Laboratory data

As measured, CdPSe3 (R-3) is found to have a unit cell of a = 6.51 Å.
B13N2 (R-3m, 297 K) was studied experimentally, and its unit cell equals a = 5.446 Å, c = 12.265 Å, 7.00 Å³ per atom.
As measured, H5C5NO (C2/c, 100 K) is found to have a unit cell of 9.71 Å³ per atom.
As measured, Er2Pt2O7 (Fd-3m, powder, cubic pyrochlore, 300 K) is found to have a unit cell of a = 10.13 Å.
Te0.821Se0.179 (P3221, nanostructure) was studied experimentally, and its unit cell equals c = 5.773 Å.
As measured, Na2Ca2Ta3O10 (I4/mmm) is found to have a unit cell of a = 3.887 Å, c = 28.655 Å, 12.73 Å³ per atom.
CsBeAsO4 (Pna21, 293 K) was studied experimentally, and its unit cell equals a = 9.342 Å, b = 8.821 Å, c = 5.166 Å, 15.20 Å³ per atom.
As measured, GaN (P63mc, nanostructure) is found to have a unit cell of a = 3.19 Å, c = 5.19 Å.
LuGa0.32Si1.43 (Cmcm, 120 K) was studied experimentally, and its unit cell equals a = 3.968 Å, b = 28.479 Å, c = 3.814 Å.
SrSm2Al2O7 (I4/mmm) was studied experimentally, and its unit cell equals a = 3.72 Å, c = 19.88 Å.
LaP3H6O12 (P-6, 298 K) was studied experimentally, and its unit cell equals a = 6.737 Å, c = 6.105 Å, 10.91 Å³ per atom.
MnO2 (P42/mnm) was studied experimentally, and its unit cell equals a = 4.396 Å, c = 2.871 Å, 9.25 Å³ per atom.